Experimental results

[measured] RbI (Fm-3m, 298.15 K): Grüneisen parameter = 1.73
[measured] KCl (Fm-3m, 298 K): Grüneisen parameter = 1.44
[measured] MgO (Fm-3m, 295 K): Grüneisen parameter = 1.52
[measured] Mg2SiO4 (Pnma, 300 K): Grüneisen parameter = 1.29
[measured] CsI (Pm-3m, 298.15 K): Grüneisen parameter = 2
[measured] PbSe (Fm-3m, powder, 298 K): Grüneisen parameter = 2
[measured] CoSb3 (Im-3, powder, 300 K): Grüneisen parameter = 1.3
[measured] Ge (Fd-3m, 295 K): Grüneisen parameter = 0.785